MgEr₂S₄ has a gap of 2.38 eV.

It takes around 2.3 eV to lift an electron across the gap of Rb₆(PS₅)(P₂S₁₀).

AgBi(PS₃)₂ is a semiconductor with a gap of 1.7 eV.

$E_g$(ZrS₃) = 2.1 eV.

For PtSbS, the gap is zero.

Consider PbSb₂S₄, which has a gap of about 1.13 eV.

The gap in Na₄SnS₄ amounts to 3.25 eV.

Going from Sn₄Se₃S to Cu0.8Ag0.2In5S8, the gap rises from 0.94 eV to 1.34 eV.

The gap of Tl₃PS₄ is approximately 2.2 eV.